Table 6. Band gap of some solids
Material	Eg (eV)
AgMo₆Se₈	0
Cu0.2Ag0.8InTe2	0.93